Band gap
- B2Ir3La: 0 eV
- YMoB4: 0.28 eV
- YCrB4: 0.2 eV
- BaAlBO3F2: 7.52 eV
- boric oxide: 9.0 eV
- lithium tetraborate (Li2B4O7): 10.1 eV
- Bi4B2O9: 3.02 eV
- vanadium diboride (VB2): 0 eV
- yttrium diboride (YB2): 0 eV
- ThPd2B2C: 0 eV